composition	value (measured) [eV]
CdO (Fm-3m, powder): Effective ionisation energy of the neutral shallow-donor state of muonium (the light-isotope analogue of an isolated interstitial H atom) in CdO, which dissociates between 50 and 150 K; positive means energy needed to release the electron	0.1
TeO2 (P41212): Formation enthalpy of one oxygen Frenkel pair (a doubly positive O vacancy plus a doubly negative O interstitial, not the vacancy alone) in paratellurite; positive means energy is needed to create the pair	4.5
ZnCu2SnSe4 (I-42m, film, 295 K): Photon energy of the first interband peak above the gap in the dielectric function, with all Sn replaced by Ge (x = 1), at room temperature	2.51
SiO2 (P42/mnm): Energy of the first intrinsic (exciton) absorption band (a band maximum, not the edge) of SiO2 in the alpha-quartz structure (P3221 or its mirror image), seen as the first minimum of the luminescence excitation spectrum. It is up from 9.8 eV in rutile-type stishovite	10.5
GaP (F-43m, nanostructure, 10 K): Fundamental (pseudo-direct) band gap at 10 K of GaP grown in the wurtzite structure instead of indirect-gap zinc blende (the gap itself, not a shift; +/- 0.02)	2.19
CdTe (F-43m): Approximate ionisation energy (depth below the conduction band) of the deep donor that sets the electron conduction in semi-insulating CdTe doped with Sn from the vapour, from the Hall effect	0.7
Ag (Fm-3m, film): Photon energy at which the real permittivity equals -2 in fcc Ag with 11.5 at.% Al, up from 3.49 eV in pure Ag	3.76
LaB6 (Pm-3m, (110) face, 1600 K): Effective thermionic work function (Richardson constant fixed at 120 A/cm2 K2) of the (110) face of a thick crystal with B/La = 5.74, at 1600-1700 K	2.75